What is the band gap of CsPbBr1.5Cl1.5? It is 2.72 eV.

For Cs2NaLu0.995Ce0.005Br6, E_g = 6.46 eV.